The gap of BaGe2 (1.0 eV) is narrower than that of Cu2MnGeS4 (2.21 eV).

The gap of V2GeN is 0 eV, as it is metallic.

How wide is the gap in MnGeN2? It's 2.5 eV.

The gap of LuGe2 is 0 eV, as it is metallic.

For Rb4GeP4S12, the gap is about 3.0 eV.

The valence and conduction bands of GeO2 (rutile) are separated by 4.68 eV.

GeI2's gap is around 2.59 eV.

GeNb2 has no gap: it is a metal.

The gap of Ge0.946Sn0.054 is 0.61 eV.